Bandgap
- MnZnTe2: 2.0 eV
- CaMgZnN2: 2.45 eV
- Ba2La2Zn(WO6)2: 3.75 eV
- ZnSnP2 (chalcopyrite): 1.66 eV
- zirconium: 0 eV
- Zr2SeC: 0 eV
- Zr5Sb3: 0 eV
- Zr2Fe: 0 eV
- Sb2Zr3: 0 eV
- ZrAl: 0 eV